Measurements on Er (P63/mmc, polycrystal, 295 K) yield a linear thermal expansion coefficient of 12.2 10⁻⁶/K.

By experiment, one obtains for Ti0.88Nb0.12 (Cmcm, orthorhombic alpha'' martensite, 323 to 783 K) a linear thermal expansion coefficient of 11 10⁻⁶/K.

Measurements on AlHO2 (Pnma, along b, 300 K) yield a linear thermal expansion coefficient of 7.7 10⁻⁶/K.

By experiment, one obtains for Co0.2Ni0.8Zr2 (I4/mcm, 303 to 573 K) a linear thermal expansion coefficient of 8.33 10⁻⁶/K.

Measurements on Ti3Si0.5Al0.5C2 (P63/mmc, 298 to 1273 K) yield a linear thermal expansion coefficient of 9.56 10⁻⁶/K.

Measurements on PbMoO4 (I41/a, along c, 303 to 623 K) yield a linear thermal expansion coefficient of 24.45 10⁻⁶/K.

By experiment, one obtains for KH (Fm-3m, powder, 295 to 543 K) a linear thermal expansion coefficient of 31.9 10⁻⁶/K.

By experiment, one obtains for CuGaS2 (I-42d, chalcopyrite, 295 K) a linear thermal expansion coefficient of 8 10⁻⁶/K.